composition & method & value [degC] \\
\hline
LaNbO4 (I41/a): Approximate ferroelastic transition temperature (tetragonal scheelite above, monoclinic fergusonite below) of LaNbO4 with 40% of Nb replaced by Ta; it rises linearly with Ta content from about 500 degC with no Ta & experiment & 800 \\
TePb (Fm-3m): Critical (consolute) temperature of the miscibility gap in rock-salt PbTe1-xSx: above it S substitutes for Te in any amount, below it the alloy unmixes into PbTe-rich and PbS-rich phases (positive mixing enthalpy) & experiment & 805 \\
TaRu (P4/mmm, polycrystal): Approximate temperature of the martensitic transition in equiatomic TaRu between the tetragonal phase (stable below) and the cubic CsCl-type phase (stable above) & experiment & 1120 \\
BaTiO3 (P4mm, polycrystal, 97% dense): Ferroelectric Curie temperature (tetragonal to cubic) with 10% of Ba replaced by Sr, down from 125 degC in undoped BaTiO3 & experiment & 105 \\
BaTiO3 (R3m, polycrystal): Ferroelectric Curie temperature (tetragonal to cubic, not the rhombohedral transition) with 1.5% of Ti replaced by Ru, by high-temperature X-ray diffraction; lowered from the 120 degC quoted for undoped BaTiO3 & experiment & 110 \\
MnAlCu2 (Fm-3m, polycrystal): Chemical order-disorder temperature between the L21 (Heusler) and B2 orders in Cu2MnAl with 40% of the Mn replaced by Cu (15 at.% Mn, 25 at.% Al); 644 degC in the stoichiometric alloy & experiment & 604 \\
BaTiO3 (Amm2, polycrystal): Approximate temperature of the transition between the ferroelectric orthorhombic (Amm2) and ferroelectric tetragonal (P4mm) phases with 1% of Ti replaced by Ru, up from about 0 °C quoted for pure BaTiO3 & experiment & 30 \\
CaCl2 (Pnnm, powder): Temperature of the continuous transition of CaCl2 on heating from the orthorhombic Pnnm structure to the tetragonal rutile structure (P42/mnm), at ambient pressure & experiment & 235 \\